Table 7. Band gap of some solids
Material	E_g (eV)
Al2NpPd5	0
NpN	0